Ga0.997B0.003Se is a semiconductor. Its band gap is 1.96 eV.

For PdSbSe, the band gap is zero.

InSe is characterized by a band gap of approximately 1.25 eV.

The valence and conduction bands of Cs2ZnGe3Se8 are separated by 2.31 eV.

Take the band gap of CuInGeSe4 to be 1.26 eV.

With a band gap of approximately 0.6 eV, AuSe is a semiconductor.

Consider LaS0.813Se0.187F, which has a band gap of 2.53 eV.

Cu2Se is a semiconductor with a band gap of approximately 1.2 eV.

SnMo6Se8 is a metallic conductor, and has no band gap.

The valence and conduction bands of Sr2ScO3CuS are separated by about 3.17 eV.